KOs₂O₆ is metallic, so its energy gap is 0 eV.

Y₃Os₈B₆ has no energy gap: it is a metal.

SrOs₄Sb₁₂ has no energy gap: it is a metal.

Sb₂Os possesses an energy gap of 0.2 eV.

OsSi possesses an energy gap of 0.34 eV.

The energy gap of W₃Os is 0 eV, as it is metallic.

What is the energy gap of OsNb₃? It has none, as it is a metal.

Os₂Sc has no energy gap: it is a metal.

The energy gap of OsTi is 0 eV, as it is metallic.

For SrOs₄As₁₂, the energy gap is zero.